Band gap
- Li2BaSiSe4: 2.47 eV
- FeSi2: 0.85 eV
- Ni2Si: 0 eV
- U2Co3Si5: 0 eV
- PtSi: 0 eV
- Li2IrSi3: 0 eV
- Er2Fe3Si5: 0 eV
- CrSi: 0 eV
- Ag8SiSe6: 0.97 eV
- LaSi: 0 eV